How wide is the forbidden gap in K₂TeBr₆? It's about 2.17 eV.

Cs2SnCl2.68Br3.32 is characterized by a forbidden gap of 3.55 eV.

For Hg₃AsSe₄Br, E_g = 2.1 eV.

Zn₂NBr is characterized by a forbidden gap of around 3.28 eV.

The valence and conduction bands of AgBr0.75I0.25 are separated by around 2.45 eV.

For Cs2Sn0.25Ti0.75Br6, E_g = 1.81 eV.

Nb₃Br₈ has a 0.37 eV forbidden gap.

E_g(Cs₂SnGeBr₆) = 1.9 eV.

CsSn0.66Ge0.34Br3 possesses a forbidden gap of around 1.9 eV.

CsCuBr₃ possesses a forbidden gap of 1.8 eV.